The bandgap is 1.0 eV for niobium(V) iodide (NbI5), 0 eV for Nb3Tl, 0 eV for diniobium nitride (Nb2N), 0 eV for Nb3Au, 3.9 eV for strontium pyroniobate (Sr2Nb2O7), 0 eV for Co2Nb, 1.97 eV for Nb0.78Ta0.22CuO3, 0 eV for niobium disulphide, 3.2 eV for niobium dioxyfluoride and 4.93 eV for gadolinium orthoniobate.